SrLa2Ti3O10 is characterized by a band gap of 3.14 eV. LaPb3 is a metal, with no band gap. LaNi3Cu2 has a band gap of 0 eV. It is a metal. For LaMg0.6667Ta0.3333O3, the band gap is approximately 4.6 eV.